The band gap is 3.27 eV for Rb7Sb3Cl16, 0.82 eV for Mg3Sb2, 0.28 eV for Mg3Sb1.5Bi0.5, 0.7 eV for GaSb, 1.67 eV for KSbS2 and 0.64 eV for Ga0.938In0.062As0.059Sb0.941.